LiAlSe2 is characterized by a bandgap of around 3.6 eV. Al2Lu is a metal (E_g = 0 eV).